ThGa2 has no gap: it is a metal. Ir5Th is a metal ($E_g$ = 0 eV). SeTh is metallic, so its gap is 0 eV. With a gap of 2.46 eV, Ba2ThS6 is a semiconductor.